Band gap
- diyttrium trisulfide (Y2S3): 2.58 eV
- RuS1.90: 1.25 eV